Experimental results

Li0.66CoO2 (R-3m) by measurement -> unit cell a = 2.812 Å, c = 14.286 Å
K2Ge8O17 (Pnma, 293 K) by measurement -> unit cell a = 13.371 Å, b = 8.8 Å, c = 13.372 Å, 14.57 Å³ per atom
Ni3Sn (P63/mmc, powder, hexagonal Ni3Sn) by measurement -> unit cell a = 5.296 Å
Zr5Ge2.5Ru0.5 (P63/mcm, doped, hexagonal Mn5Si3-type) by measurement -> unit cell a = 8.044 Å, c = 5.611 Å
C14H9N3 (P-1, 273 K) by measurement -> unit cell 10.11 Å³ per atom
Ca3CoRhO6 (R-3c) by measurement -> unit cell a = 9.202 Å, c = 10.73 Å
Cs2CuCl4 (Pnma) by measurement -> unit cell a = 9.719 Å, b = 7.658 Å, c = 12.358 Å, 32.85 Å³ per atom
SmCrO3 (Pnma, powder, orthorhombic perovskite, Pnma setting) by measurement -> unit cell a = 5.482 Å, b = 7.632 Å, c = 5.363 Å
H4CN (P21/c, 296 K) by measurement -> unit cell 7.48 Å³ per atom
Mn5Fe5(SiC)2 (Cmc21) by measurement -> unit cell a = 10.108 Å, b = 7.998 Å, c = 7.546 Å
K2PdC4S4N4 (P21/c, 200 K) by measurement -> unit cell 19.96 Å³ per atom
VAgP2Se6 (C2) by measurement -> unit cell 23.35 Å³ per atom
TbNi2B2C (I4/mmm) by measurement -> unit cell a = 3.548 Å, c = 10.448 Å, 10.96 Å³ per atom
Pr2Be2GeO7 (P-421m, powder, 295 K) by measurement -> unit cell c = 4.91 Å
Fe0.6Ni0.4 (Fm-3m) by measurement -> unit cell a = 3.588 Å
C2H5O2N (P21/c, 288 K) by measurement -> unit cell 7.72 Å³ per atom
Sr2Fe2H2OF10 (Cmce) by measurement -> unit cell a = 7.848 Å, b = 19.867 Å, c = 10.773 Å, 12.35 Å³ per atom
CrSBr (Pmmn, 294 K) by measurement -> unit cell a = 3.503 Å, b = 4.763 Å, c = 7.963 Å
Co2GeO4 (I41/amd, powder, 6.6 K) by measurement -> unit cell a = 5.873 Å, c = 8.32 Å
Cs2AgCl3 (Pnma) by measurement -> unit cell a = 13.19 Å, b = 4.57 Å, c = 13.74 Å, 34.51 Å³ per atom
Na2S2O3 (Pna21) by measurement -> unit cell a = 10.674 Å, b = 15.812 Å, c = 7.991 Å, 16.06 Å³ per atom
NbI5 (P-1) by measurement -> unit cell a = 7.591 Å, b = 10.322 Å, c = 6.977 Å
NiH10C4S2N8 (C2/c, 295 K) by measurement -> unit cell 9.91 Å³ per atom
RbScP2(HO4)2 (P21/c, 295 K) by measurement -> unit cell a = 5.321 Å, b = 8.922 Å, c = 14.758 Å
NbSe2 (P-6m2) by measurement -> unit cell a = 3.44 Å, c = 25.24 Å, 21.56 Å³ per atom
CaH4Cl2O2 (Pbcn) by measurement -> unit cell a = 5.893 Å, b = 7.469 Å, c = 12.07 Å, 14.76 Å³ per atom
HoNi4Ga (P6/mmm, 295 K) by measurement -> unit cell a = 4.929 Å, c = 4.041 Å
U2Rh2In (P4/mbm) by measurement -> unit cell a = 7.553 Å
ZnNi3 (Fm-3m) by measurement -> unit cell a = 3.582 Å
CHON2 (P21/c, 100 K) by measurement -> unit cell 10.54 Å³ per atom
CI4 (I-42m) by measurement -> unit cell a = 6.409 Å, c = 9.558 Å
Hg4CdGaInTe8 (F-43m) by measurement -> unit cell a = 12.578 Å